| Material | Band gap (eV) |
|---|---|
| SnZr0.58Ti0.42Se3 | 0.78 |
| CuGaSnSe₄ | 1.42 |
| La₃Ir₄Sn₁₃ | 0 |
| tin disulfide | 2.2 |
| Nb₂SnO₆ | 2.3 |
| Cu2ZnSnS1.84Se2.16 | 1.27 |